| compound | value [wt% Cr], measured |
|---|---|
| Cu (Fm-3m, polycrystal): Equilibrium solubility limit of Cr in solid fcc Cu at 900 degC, against Cr precipitates (rises with temperature) | 0.17 |